How wide is the energy gap in Lu2EuSe4? It's about 1.7 eV.

The valence and conduction bands of Ba1.9Eu0.1MgSi2O7 are separated by 6.89 eV.

Be13Eu is a metallic conductor, and has no energy gap.

The valence and conduction bands of KEuPSe4 are separated by 1.88 eV.